Another example is Cu2PHO5, with a band gap of 3.2 eV.

NaSnP is known to have a band gap of 0.95 eV.

BaNi2P2 is a metallic conductor, and has no band gap.

Pd3P has a band gap of 0 eV. It is a metal.

What is the band gap of FeP2? It is 0.37 eV.

LiZnPS4 (Eg = 3.38 eV) is a wide-gap material.